When NaBr (Fm-3m, 295 K) is measured, the linear thermal expansion coefficient is 41.9 10⁻⁶/K. Researchers measured RbCl (Fm-3m, powder, 293 to 463 K) and found that its linear thermal expansion coefficient is 38.13 10⁻⁶/K.